Values from experiment

formula & method & value [Au fraction x of Pd sites] \\
\hline
FePd3 (Pm-3m): Lowest Au fraction x on the Pd sites of atomically ordered Fe(Pd1-xAux)3 at which antiferromagnetic order with wave vector (0,0,1/2) is found (reported for 0.133 < x < 0.4; ferro- and antiferromagnetism coexist in part of the phase diagram) & experiment & 0.133 \\